Experimental results

## WSe2 (P63/mmc, nanostructure, 3 layers)
Measured results
in-plane stiffness: 466 N/m